Band gap
- Na2ZnGe2Se6: 2.36 eV
- Zn0.59Be0.41Se: 3.64 eV
- Cd0.37Zn0.63Se: 2.23 eV
- Cu2ZnSn0.1Ge0.9S4: 2.2 eV